Scandium orthoniobate (ScNbO₄) exhibits a band gap of 4.8 eV. With a band gap of 3.9 eV, ScCuCa0.03O2 is a wide-gap material. MgCu₂O₃ and Li₂ZrTeO₆ have band gaps of 1.0 and 4.06 eV, respectively. What is the band gap of Ga₂O₃ (β)? It is 4.85 eV. The band gap in Tb₄O₄Se₃ amounts to 1.38 eV.